GeS0.46Se0.54
Band gap: 1.36 eV

La3Pd4Ge4
Band gap: 0 eV

ZrGeTe4
Band gap: 0.5 eV

SrCdGeSe4
Band gap: 1.9 eV

Ge0.969Ga0.026Mo0.005O2
Band gap: 4.6 eV

V5Ge3
Band gap: 0 eV